Band gap
- SrIn2O4: 3.6 eV
- SrCu2O2: 3.3 eV
- SrBi2Nb2O9: 3.43 eV
- SrHgGeSe4: 2.42 eV
- SrSn(PO4)2: 3.76 eV
- Sr2Sb2Se3O2: 1.72 eV
- Sr2FeNbO6: 2.06 eV
- Sr2ZnCu2(SeO)2: 2.16 eV
- SrTa2O6 (orthorhombic): 4.4 eV
- Sr4Sc2O6Ni2P2: 0 eV